With a bandgap of 3.7 eV, LiLaMgWO₆ is a wide-gap material.

Sr₂MgWO₆ is a wide-gap material whose bandgap is about 3.6 eV.

The valence and conduction bands of MgCu₂O₃ are separated by about 1.0 eV.

Another example is MgSn(OH)₆, with a bandgap of around 4.09 eV.

MgZn₂ is a metal, with no bandgap.

LiMgN possesses a bandgap of about 3.3 eV.

LaMg₃ is a metal, with no bandgap.

Mg0.457Mn0.543SiN2 is a wide-gap material whose bandgap is around 3.6 eV.

For CaMgSi, the bandgap is 0.26 eV.

MgBr₂ is an insulator. Its bandgap is 8.2 eV.